| Compound | Band-gap energy (eV) |
|---|---|
| C24H26N2O2S2 | 2.74 |
| EuH2 | 1.85 |